| compound | value [A], measured |
|---|---|
| Mg (P63/mmc, powder, 300 K): Lattice constant a of hcp Mg under a pressure of 17.65 GPa at 300 K (about 3.20 A at zero pressure) | 2.922 |
| LiGaSe2 (I-42d, 296 K): Bond length from the shared Li/Ag site to Se (average over Li and Ag) in chalcopyrite LiGaSe2 with 65.0% of the Li replaced by Ag; longer than the 2.5354 A of the Ag-free crystal | 2.6008 |
| NaAlSi (P4/nmm, powder, 295 K): Lattice constant a under 2.2 GPa of hydrostatic pressure (compression on all axes, not biaxial strain), down from 4.16 Å at 0.25 GPa | 4.1 |
| SnSe (Pnma, film): In-plane hexagonal lattice constant of the (111) plane of rocksalt SnSe (nearest Sn-Sn distance in that plane, equal to the cubic constant over root 2 if undistorted), in an epitaxial film | 4.28 |
| K2SnCl6 (Fm-3m, powder): Lattice constant along the fourfold axis of tetragonal P4/mnc K2SnCl6 (corresponds to cubic a) | 9.98 |
| CoTe2 (Pnnm): Lattice constant c (one-layer repeat) of bulk CoTe2 in the octahedral 1T structure (CdI2 type, P-3m1) instead of the Pnnm marcasite structure; absolute value, not a difference | 5.417 |
| Ru (P63/mmc, film): Hexagonal lattice constant c (twice the plane spacing along the growth axis) within the Fe layers of a hexagonal (0001) Fe/Ru superlattice, approximate; the layer thicknesses are not given in the abstract | 4.11 |
| Bi2TeSe2 (R-3m, powder): lattice constant c (hexagonal axes) of the R-3m phase compressed to 7.9 GPa (29.1356 A at 0.4 GPa) | 27.66 |
| B (R-3m, 293 K): Length of the two-centre B1-B1 bond between icosahedra in alpha-boron under a quasi-hydrostatic pressure of 59 GPa at 293 K, shortened from 1.6541 A at 5.7 GPa | 1.5564 |
| Li (Fm-3m, 9-layer polytype, powder, 20 K): Lattice constant c (hexagonal axes, nine close-packed layers) of Li in the rhombohedral 9R structure (R-3m) at 20 K and ambient pressure | 22.765 |
| Cs (Im-3m, 300 K): Cubic lattice constant of fcc caesium (Cs-II, formed from bcc Cs under pressure) at 40 kbar and 27 °C; not a zero-pressure value | 5.984 |
| In (I4/mmm, powder, 78 K): Lattice constant a of the face-centred tetragonal cell (√2 times the a of the body-centred I4/mmm cell) of indium with 13.061 at.% Pb, at 78 K | 4.566 |
| LaVO3 (Pnma, film, 295 K): Length of the long orthorhombic axis (c in Pbnm, b in Pnma), which lies normal to the film, under about +0.5% (tensile) biaxial strain in the Pbnm (001) plane; 7.8486 Å in the unstrained bulk | 7.7948 |
| Mo (Im-3m, surface, (100) face, bcc, 300 K): lateral displacement of top-layer Mo from hollow-site centre along <11> surface directions | 0.13 |
| HgS (P3121, powder): Hexagonal lattice constant c of cinnabar HgS under a pressure of 0.3 GPa | 9.472 |
| LaOF (R-3m, powder): Nearest O-O distance in tetragonal P4/nmm LaOF at room temperature, shorter than the 2.949 A refined for rhombohedral R-3m LaOF in the same work | 2.8883 |